Measured properties

formula & method & Curie temperature [K] \\
\hline
CeCo4B (P6/mmm, of the Co moments, by magnetic measurements, on a polycrystal, for Co) & experiment & 291 \\
MnB (Pnma, by differential scanning calorimetry, on a powder) & experiment & 574 \\
MnRuAs (P-62m, of the Mn moments, for Mn) & experiment & 496 \\
AlCuTb (P-62m, by magnetometry) & experiment & 52 \\
CeGeAu (P63mc) & experiment & 10 \\
Pu2Pt3Si5 (Ibam, from the heat capacity, on a single crystal) & experiment & 58 \\
Cu4InMn (P63mc) & experiment & 540 \\
Gd5Si4 (Pnma) & experiment & 335 \\
GdRh (Pm-3m, by magnetic measurements) & experiment & 24 \\
ErGa2Ni (Cmcm, of the Er moments, by magnetisation, on a polycrystal, for Er) & experiment & 11 \\
TbN (Fm-3m, roughly, by neutron diffraction) & experiment & 43 \\
GdN (Fm-3m) & experiment & 58 \\
Yb2Sn2O7 (Fd-3m, roughly, by specific heat, on a polycrystal) & experiment & 0.15 \\
AlNdPt (Pnma, by magnetic measurements) & experiment & 19.2 \\
Gd2In (P63/mmc, with a metamagnetic phase below 99.5 K, by magnetisation and resistivity, on a polycrystal) & experiment & 187 \\
Fe3Sn2 (R-3m, by inelastic neutron scattering, on a polycrystal) & experiment & 662.4 \\
Tl2Mn2O7 (Fd-3m) & experiment & 123.2 \\
SrCoO3 (Pm-3m, roughly, on a single crystal) & experiment & 305 \\
PdMnSb (F-43m) & experiment & 500 \\
NdIrSi (P213, from the spontaneous magnetisation) & experiment & 10 \\
Co2CrGa (Fm-3m, by differential scanning calorimetry, on a quenched specimen) & experiment & 495 \\
Eu2SiN3 (Cmce, by magnetisation measurements) & experiment & 24 \\
Th2Fe17 (R-3m) & experiment & 295 \\
TbGa (Cmcm, by neutron diffraction) & experiment & 155 \\